The conduction band of gadolinium niobate lies around 4.93 eV above its valence band. Take the gap of strontium iron niobate to be 2.06 eV. For NbS3 (P21/m), the gap is approximately 0.38 eV. For triniobium aluminide, the gap is zero. Consider holmium niobate (HoNbO4), which has a gap of around 4.93 eV. NbRh is a metal (Eg = 0 eV). IrNb is metallic, so its gap is 0 eV. Rb7NbAs4 is known to have a gap of 1.8 eV. NbBe2 is a metal (Eg = 0 eV). Nb3Se4 is a metal (Eg = 0 eV).